| Crystal | Band gap (eV) |
|---|---|
| Cs2CdSn3Se8 | 2.16 |
| LaCd3P3 | 0.73 |